Platinum(IV) sulfide (PtS2) is known to have a band gap of around 0.95 eV.

UPS is a metal (E_g = 0 eV).

RbTaGeS5 has a 1.92 eV band gap.

For Li2CoSnS4, the band gap is around 2.42 eV.